Table 5. Forbidden gap of some solids
Material	$E_g$ (eV)
Pb3P2S8	2.4
CuP2	1.55
Nb3P	0
LiFeP2O7	2.58
InP	1.35
Mg2PN3	5.0
Zn3(PS4)2	3.3
Mg3Pb3TeP2O14	4.96
SrZn2P2	1.7
Cs4GeP4S12	3.1